Measured properties

ErMgPb (I4/mmm, powder, 295 K) by measurement -> unit cell a = 4.382 Å, c = 15.869 Å
Zr1.8Nb0.2Al0.5Sn0.5C (P63/mmc) by measurement -> unit cell a = 3.324 Å, c = 14.523 Å
NbN (Fm-3m) by measurement -> unit cell a = 4.375 Å, 10.47 Å³ per atom
YFe6Ge6 (Cmcm, 295 K) by measurement -> unit cell a = 8.116 Å, b = 17.672 Å, c = 5.12 Å
La4Ni3O10 (I4/mmm, 301.15 K) by measurement -> unit cell a = 3.843 Å, c = 27.942 Å
Rb3CuO2 (P21/c) by measurement -> unit cell a = 9.319 Å, b = 9.658 Å, c = 6.759 Å
Fe2P2H9NO11 (P21/c, 293 K) by measurement -> unit cell 9.21 Å³ per atom
K3SiTe3 (C2/m) by measurement -> unit cell a = 9.652 Å, b = 13.621 Å, c = 8.902 Å